Table 4. Bandgap of some solids
Material	E_g (eV)
CuBi2O4	1.75
CuPb13Sb7S24	1.44
EuCu3Fe4O12	0.12
Cu3BiS3	1.2
Sr3Sc2Cu2Se2O5	2.9
KHfCuS3	1.7